Sr₂SnO₄
Forbidden gap: 4.6 eV

SnB₂O₃F₂
Forbidden gap: 5.1 eV

Ge0.946Sn0.054
Forbidden gap: 0.61 eV

UCuSn
Forbidden gap: 0 eV

CePt₂Sn₂
Forbidden gap: 0 eV

Sn(IO₃)₄
Forbidden gap: 3.96 eV